Li₃PO₄
Band-gap energy: 8.0 eV

As0.72P0.28
Band-gap energy: 0.17 eV

Cs₂FeP₂Se₆
Band-gap energy: 2.02 eV

TlDyP₂Se₆
Band-gap energy: 2.03 eV

Rb₃AuP₂Se₈
Band-gap energy: 2.22 eV

CuPS₃
Band-gap energy: 2.2 eV

LaZn₃P₃
Band-gap energy: 0.4 eV

NiPS₃
Band-gap energy: 1.6 eV

LaFe₄P₁₂
Band-gap energy: 0 eV

Nb₂P₅
Band-gap energy: 0 eV